GdAlO₃ has a band gap of approximately 7.08 eV.

Al₂O₃ (sapphire) has a wider band gap (9.0 eV) than LaAlO₃ (5.6 eV).

Ta₂Al is metallic, so its band gap is 0 eV.

For Cu₉Al₄, the band gap is zero.

It takes 2.3 eV to lift an electron across the band gap of Al0.9In1.1Se3.